Table 3. Band gap of some solids
Material	$E_g$ (eV)
Cs2SnI5.28Cl0.72	1.38
Ca2SnO4	5.05
Mg2SnS4	2.05
SnSe0.7Te0.3	0.64
SnSe0.8Te0.2	0.6
SnO	0.7